pentatungsten trisilicide (W₅Si₃)
Bandgap: 0 eV

iridium trisilicide
Bandgap: 0 eV

YPd₂Si₂
Bandgap: 0 eV

Fe₅SiB₂
Bandgap: 0 eV